TlVF6 (R-3, powder) was studied experimentally, and its unit cell equals a = 7.53 Å.
GaAgTe2 (I-42d) was studied experimentally, and its unit cell equals a = 6.29 Å, c = 11.94 Å, 29.5 Å³ per atom.
As measured, CdBiSe2I (C2/m, 293 K) is found to have a unit cell of 29.2 Å³ per atom.
CuH26C6Se2N2O14 (P21, 93 K) was studied experimentally, and its unit cell equals 8.8 Å³ per atom.
Zn0.99Cr0.01S (P63mc, nanostructure) was studied experimentally, and its unit cell equals c = 6.25 Å.
As measured, Li2Ca (P63/mmc, powder) is found to have a unit cell of a = 6.29 Å, c = 10.27 Å.
As measured, ZrC (Fm-3m, 298 K) is found to have a unit cell of a = 4.7 Å, 13.0 Å³ per atom.
As measured, KAuF4 (I4/mcm, powder) is found to have a unit cell of a = 5.99 Å, c = 11.38 Å.
As measured, Mg2B2O5 (P-1) is found to have a unit cell of a = 6.16 Å, b = 9.22 Å, c = 3.12 Å.
As measured, Ba2Cd2As3 (C2/m, 170 K) is found to have a unit cell of a = 17.19 Å, b = 4.55 Å, c = 12.73 Å.
As measured, Tm2SO2 (P-3m1) is found to have a unit cell of a = 3.75 Å, c = 6.54 Å, 15.9 Å³ per atom.
ZnC6O4N18H18Cl2 (P3, 296 K) was studied experimentally, and its unit cell equals a = 9.45 Å, c = 6.15 Å, 9.7 Å³ per atom.
As measured, MnSi (P213, B20 cubic, 300 K) is found to have a unit cell of a = 4.56 Å.
As measured, CH4N8 (P21, 200 K) is found to have a unit cell of 10.2 Å³ per atom.
As measured, Dy2Zn17 (R-3m) is found to have a unit cell of a = 8.97 Å, c = 13.13 Å, 16.0 Å³ per atom.
As measured, LiFe6Ge4 (C2/m) is found to have a unit cell of 13.1 Å³ per atom.
MoAs2 (C2/m, powder) was studied experimentally, and its unit cell equals a = 9.07 Å, b = 3.3 Å, c = 7.73 Å.
As measured, FeS (P4/nmm, powder, tetragonal mackinawite) is found to have a unit cell of a = 3.67 Å, c = 5.03 Å.
HoSi2Rh2 (I4/mmm) was studied experimentally, and its unit cell equals a = 4.01 Å, c = 9.89 Å, 15.9 Å³ per atom.
Na0.968Ca0.032Al0.968Mg0.032Si2O6 (C2/c) was studied experimentally, and its unit cell equals a = 9.44 Å, b = 8.58 Å, c = 5.23 Å.
As measured, C12H14CuN4O12 (P-1, 293 K) is found to have a unit cell of 9.7 Å³ per atom.
EuCo2P2 (I4/mmm, tetragonal ThCr2Si2-type, 300 K) was studied experimentally, and its unit cell equals a = 3.76 Å, c = 11.35 Å.
As measured, Sc6RhTe2 (P-62m, polycrystal, 295 K) is found to have a unit cell of a = 7.74 Å.
Li2H7C4O6 (P-1, 295 K) was studied experimentally, and its unit cell equals 9.2 Å³ per atom.